What is the energy gap of Ti0.9532V0.0468O2? It is 3.12 eV.

The energy gap of Ti0.875V0.125O2 is approximately 2.59 eV.

The valence and conduction bands of ZnV2O6 are separated by around 2.09 eV.

The energy gap in GaV4Se8 amounts to about 0.17 eV.